Measured properties

compound, source, value [MPa/K]
MgF2 (P42/mnm): Slope dP/dT of the boundary between rutile-type and CaCl2-type (Pnnm) MgF2 from 300 to 700 K (positive: the transition pressure rises on heating), experimental, 8.7